Some typical values of the band-gap energy are 2.92 eV for KAg2PS4, 1.35 eV for InP, 3.44 eV for InPS4 and 5.0 eV for Mg2PN3.